Experimental results

[lab-measured] Fe0.31Ni0.69 (Fm-3m): elastic constant C44 = 127 GPa
[lab-measured] GaP (F-43m): elastic constant C44 = 70 GPa
[lab-measured] Na0.968Ca0.032Al0.968Mg0.032Si2O6 (C2/c): elastic constant C44 = 85.8 GPa
[lab-measured] Pt (Fm-3m, 0 K): elastic constant C44 = 77 GPa
[lab-measured] InAs (F-43m): elastic constant C44 = 39.6 GPa
[lab-measured] KLiSO4 (P63): elastic constant C44 = 21.51 GPa
[lab-measured] Bi2Te3 (R-3m, at room temperature, on a single crystal): elastic constant C44 = 27.4 GPa
[lab-measured] ZnFe2O4 (Fd-3m, 0 K): elastic constant C44 = 75.9 GPa
[lab-measured] TiSi2 (Fddd): elastic constant C44 = 75.8 GPa
[lab-measured] ZrB12 (Fm-3m): elastic constant C44 = 265 GPa
[lab-measured] Fe0.107Ni0.893 (Fm-3m, 4 K): elastic constant C44 = 130 GPa
[lab-measured] AlPO4 (P3221): elastic constant C44 = 43.2 GPa
[lab-measured] YbAl3 (Pm-3m, cubic AuCu3-type, 10 K): elastic constant C44 = 86 GPa
[lab-measured] MgSiO3 (Pbca): elastic constant C44 = 77 GPa
[lab-measured] TeO2 (P43212, 0 K): elastic constant C44 = 26.9 GPa
[lab-measured] Mg (P63/mmc): elastic constant C44 = 16.4 GPa